Measured properties

compound	highest zone-centre phonon (measured) [cm⁻¹]
Ta4Pd3Te16 (C2/m, monoclinic I2/m, 294 K)	206.5
YF3 (Pnma, 295 K)	514
Co2SiO4 (Fd-3m)	838
PtSb2 (Pa-3, 295 K)	202
BaTiO3 (P4mm)	515
Ag3AsS3 (R3c, powder, 77 K)	364
LuPO4 (I41/amd)	1069
Y0.992La0.008As0.994P0.006O4 (I41/amd)	888.8
CsCl (Pm-3m, film)	101
Sc (P63/mmc)	230.5
Fe1.091Al1.908O4 (Fd-3m)	748
In2S3 (I41/amd, tetragonal defect spinel)	367
NaF (Fm-3m, film)	246
Mg(GaO2)2 (Fd-3m)	744
CaC6 (R-3m, stage-1 graphite intercalation compound)	1511
CuP2 (P21/c, film, monoclinic, 300 K)	496
AsSe (P21/c)	253
AlSb (F-43m)	319
Te (P3121, trigonal, 300 K)	141
Cu3N (Pm-3m, film, cubic anti-ReO3)	629.1
Cd0.075Zn0.925Se (F-43m)	221.5
Tl3VSe4 (I-43m, at 300 K, by Raman spectroscopy)	366
Te (P3121, crystalline tellurium)	142
Y3Al5O12 (Ia-3d, powder, garnet, 300 K)	857
Hg0.751Cd0.249Se (F-43m)	178.9
Cu2MnGeS4 (Pmn21)	408
Pb0.5Sn0.5Te (Fm-3m, cubic rocksalt, 300 K)	41.13
CaH2CClO3 (C2/m, powder)	3351
Hg0.815Cd0.185Se (F-43m)	179.6
VPbO3 (P4mm, powder)	876
ZnTe (F-43m, zinc blende, 300 K)	177
InSe (R3m, layered, 300 K)	225